In has no band gap: it is a metal.

InSe is a semiconductor whose band gap is 1.25 eV.

UIn₃ is a metal, with no band gap.

CuInS0.4Se1.6 (E_g = 0.99 eV) is a semiconductor.

For SnIn₄S₈, the band gap is 2.0 eV.

Hg₅In₂Te₈ is known to have a band gap of 0.7 eV.